The band gap of AgIn5S8 is 1.8 eV.

KSbS2 has a wider band gap (1.67 eV) than PbTe0.45Se0.35S0.2 (0.34 eV).

Cu2CdGeS4 is known to have a band gap of about 2.05 eV.